Laboratory data

LiF (Fm-3m) was studied experimentally, and its heat of fusion equals 27 kJ/mol.